GePtYb is a metallic conductor, and has no forbidden gap.

Cu0.675Ga0.62Ge0.365S2 is a semiconductor with a forbidden gap of 2.24 eV.

La3Pd4Ge4 is a metallic conductor, and has no forbidden gap.

For Sr3GeOS4, $E_g$ = 4.1 eV.

The forbidden gap of Hf3Ge is 0 eV, as it is metallic.

Cr3Ge is a metallic conductor, and has no forbidden gap.